AlPt is a metallic conductor, and has no band gap.

How wide is the band gap in SrLiAl3N4? It's approximately 4.7 eV.

For AlFe, the band gap is zero.

YbAlO3 is characterized by a band gap of approximately 5.0 eV.

CeAl4Ni is a metal (E_g = 0 eV).

Zr4Al3 is metallic, so its band gap is 0 eV.

For TaAl, the band gap is zero.

The band gap of Tb2Al3Si2 is 0 eV, as it is metallic.

CuAlS2 is known to have a band gap of 3.5 eV.

URu2Al10 is a metal (E_g = 0 eV).